The gap of Fe2Mo3O8 is 1.0 eV. Fe2O3 is characterized by a gap of 2.2 eV.